Laboratory data

According to lab measurements, BaTiS3 (P21, monoclinic low-temperature phase, P21 setting, 130 K) has a unit cell of a = 13.43 Å, b = 5.82 Å.

According to lab measurements, Co3Sn2S2 (R-3m, powder, rhombohedral shandite-type, hexagonal setting, 10 K) has a unit cell of a = 5.36 Å, c = 13.12 Å.

According to lab measurements, TbV6Sn6 (P6/mmm, 295 K) has a unit cell of a = 5.52 Å, c = 9.18 Å.

In the laboratory, Na3H7Ru (P42/mnm) shows a unit cell of a = 9.56 Å, c = 5.36 Å, 11.1 Å³ per atom.

In the laboratory, Mn3Ni2Si (Fd-3m, polycrystal) shows a unit cell of a = 10.76 Å.

According to lab measurements, CuP2H8CN2O5 (C2/c, 293 K) has a unit cell of 10.0 Å³ per atom.

According to lab measurements, Ta (Im-3m, powder) has a unit cell of a = 3.3 Å.

According to lab measurements, BaPS3 (Pc, 298 K) has a unit cell of b = 7.58 Å.

In the laboratory, Yb3Al5O12 (Ia-3d, 293 K) shows a unit cell of a = 11.92 Å, 10.6 Å³ per atom.

According to lab measurements, Mg0.5Co0.5FeBO4 (Pnma, 296 K) has a unit cell of b = 3.12 Å.

According to lab measurements, Fe2Cu2Ge4O13 (P21/m, 170 K) has a unit cell of 11.7 Å³ per atom.

According to lab measurements, CaCO3 (R-3c, 295 K) has a unit cell of a = 4.99 Å, c = 17.06 Å, 12.2 Å³ per atom.

According to lab measurements, Cr2AlC (P63/mmc, powder) has a unit cell of c = 12.82 Å.

According to lab measurements, C8H5ClN2O6 (P-1, 93 K) has a unit cell of 11.3 Å³ per atom.

According to lab measurements, NdGa3Cu (I4mm, 200 K) has a unit cell of a = 4.19 Å, c = 10.41 Å, 18.3 Å³ per atom.

According to lab measurements, TaAs2 (C2/m, powder, monoclinic OsGe2-type, C2/m setting) has a unit cell of a = 9.34 Å, b = 3.38 Å, c = 7.77 Å.

In the laboratory, SmIr2Si2 (P4/nmm, powder, high-temperature phase, CaBe2Ge2 type, 300 K) shows a unit cell of a = 4.12 Å, c = 9.82 Å.

According to lab measurements, NaNiBP2O11 (P6122, 293 K) has a unit cell of a = 9.38 Å, c = 15.85 Å, 12.6 Å³ per atom.

In the laboratory, Cu0.645Ga0.615Ge0.38S2 (I-42d) shows a unit cell of a = 5.32 Å, c = 10.15 Å.

In the laboratory, FeSbO4 (P42/mnm) shows a unit cell of c = 3.08 Å.

In the laboratory, MnHg (Pm-3m) shows a unit cell of a = 3.31 Å, 18.2 Å³ per atom.

According to lab measurements, LaTe (Fm-3m) has a unit cell of a = 6.44 Å, 33.3 Å³ per atom.

According to lab measurements, PdSbSe (P213) has a unit cell of a = 6.32 Å.

According to lab measurements, BaLaNiSbO6 (C2/m, 300 K) has a unit cell of b = 5.69 Å.